Take the bandgap of Cu₂CdSnSe₄ to be 0.94 eV. It takes 2.24 eV to lift an electron across the bandgap of Cu0.675Ga0.62Ge0.365S2. The bandgap of K₂Cu₂ThS₄ is about 2.17 eV. For Cu₂PbSiS₄, the bandgap is 1.69 eV.